| Material | Band gap (eV) |
|---|---|
| Cd0.2595Hg0.7405Te | 0.16 |
| KHgSbSe₃ | 1.85 |
| Hg₇InS₆Cl₅ | 2.54 |
| Cs₂HgGe₃S₈ | 3.27 |